Table 5. Band gap of some solids
Material	Eg (eV)
Zn0.88Mn0.12Te	2.32
Ca2CdTeO6	3.9
neodymium ditelluride (NdTe2)	0.48
Ag2Mo3Te3O16	2.85
NaTePO5	3.83
germanium(II) telluride (GeTe)	0.7
dithallium tritelluride (Tl2Te3)	0.7
Cd0.2995Hg0.7005Te	0.23
CuTe2I	1.2
PbIn6Te10	1.08